| Compound | Band gap (eV) |
|---|---|
| RuS1.95 | 1.36 |
| CeRu2Ge2 | 0 |
| Si4P4Ru | 1.9 |
| SRO | 0 |
| Al2Ru | 0.3 |
| LaRu2Si2 | 0 |